Table 7. Bandgap of some solids
Material	Eg (eV)
SnS1.76Se0.24	1.95
Sn(IO3)4	3.96
SnBr2	3.4
Cu2MnSnS4	1.59
Cs2SnI3Br3	1.43
Sr2SnS5	2.38
Sn4As3	0
Pb0.8Sn0.2S	1.22
Ca2SnO4	5.05
Zr5Sn3	0